Ge2Y has a bandgap of 0 eV. It is a metal.

Si0.068Ge0.916Sn0.016 has a 0.71 eV bandgap.

Zn0.9Ge0.9Ga0.2N2's bandgap is around 3.05 eV.

TaGe1.5Si0.5 is metallic, so its bandgap is 0 eV.

The bandgap of GdV2BiO8 (2.6 eV) is narrower than that of GAB (7.08 eV).